Experimental results

- Ni (Fm-3m): Change in c44 of fcc Ni for each 10 at.% Al in solid solution (negative means softer), from a linear fit to measurements on 0, 12.69 and 14.69 at.% Al, the alloys taken only at high temperatures where they are single phase: value (experimental) -1.751 GPa per 10 at.% Al